How wide is the forbidden gap in EuTe? It's approximately 2.0 eV. What is the forbidden gap of EuIr₄In₂Ge₄? It is approximately 0.26 eV.